RbSb
Band gap: 0.88 eV

Sb2Zr3
Band gap: 0 eV

Cs3Bi0.4Sb1.6Br9
Band gap: 2.47 eV

GaSb
Band gap: 0.7 eV

SbTeI
Band gap: 1.28 eV

KHgSbSe3
Band gap: 1.85 eV

PtSb2
Band gap: 0.1 eV

K3Sb (α)
Band gap: 1.1 eV

Sb2Te3
Band gap: 0.3 eV

Cu2.95SbSe4
Band gap: 0.29 eV